The gap is 1.6 eV for Zr3N4 (I-43d), 2.5 eV for MnGeN2, 2.3 eV for MgSnN2, 4.95 eV for C4H8N2O3, 4.4 eV for Hg(CNO)2 and 4.32 eV for ZnCN2.